composition	Poisson's ratio (experimental)
Mg (P63/mmc)	0.289
TiZrCN (Fm-3m)	0.21